Some typical values of the band-gap energy are 4.85 eV for NaBrO3 and 1.52 eV for Cs2SnI3.18Br2.82.